{"formula": "BaAlGeH (P3m1, powder)", "source": "measured", "unit cell": "c = 5.21 Å"}
{"formula": "RbAu(IO3)4 (C2, 293 K)", "source": "measured", "unit cell": "a = 13.54 Å, b = 5.47 Å, c = 8.39 Å"}
{"formula": "LaRhIn2 (Cmcm, polycrystal)", "source": "measured", "unit cell": "c = 7.95 Å"}
{"formula": "NdMnSi (P4/nmm, powder)", "source": "measured", "unit cell": "a = 4.09 Å, c = 7.3 Å"}
{"formula": "H2C3S2O4F6 (P21, 294 K)", "source": "measured", "unit cell": "13.1 Å³ per atom"}
{"formula": "SiO2 (P3121, powder, alpha-quartz)", "source": "measured", "unit cell": "a = 4.91 Å, c = 5.41 Å"}
{"formula": "Ba0.3Sr0.67Eu0.03Al2O4 (P21)", "source": "measured", "unit cell": "a = 8.55 Å, b = 8.91 Å, c = 5.17 Å"}
{"formula": "Nb7Fe3B8 (P6/mmm, powder, hexagonal Nb7Fe3B8 type)", "source": "measured", "unit cell": "a = 8.33 Å, c = 3.29 Å"}
{"formula": "C8H5F (P21, 90 K)", "source": "measured", "unit cell": "10.9 Å³ per atom"}
{"formula": "Al5V2Ge5 (Cmcm, 293 K)", "source": "measured", "unit cell": "a = 5.41 Å, b = 12.98 Å, c = 11.36 Å, 16.6 Å³ per atom"}
{"formula": "CsGaCl4 (Pnma)", "source": "measured", "unit cell": "a = 11.61 Å, b = 7.06 Å, c = 9.34 Å, 31.9 Å³ per atom"}
{"formula": "RbCeSeS (R-3m)", "source": "measured", "unit cell": "a = 4.32 Å, c = 23.38 Å"}
{"formula": "VClO (P2/c, powder, 2 K)", "source": "measured", "unit cell": "a = 3.29 Å"}
{"formula": "LiAlSi (F-43m)", "source": "measured", "unit cell": "a = 5.93 Å, 17.4 Å³ per atom"}
{"formula": "Fe2C (Pnnm, nanostructure)", "source": "measured", "unit cell": "a = 4.32 Å"}
{"formula": "SrCeCuS3 (Pnma)", "source": "measured", "unit cell": "a = 8.14 Å, b = 4.06 Å, c = 15.97 Å"}